Band gap
- Au₂Al: 0 eV
- Al0.9In1.1Se3: 2.3 eV
- Al₄SiO₈: 7.7 eV
- ThNi₂Al₃: 0 eV
- aluminium orthophosphate (AlPO₄): 8.1 eV
- aluminum arsenide: 2.16 eV
- CeAlPd: 0 eV
- silver aluminium sulfide (AgAlS₂): 3.13 eV
- BaAlGe: 0 eV
- barium thioaluminate (BaAl₂S₄): 4.1 eV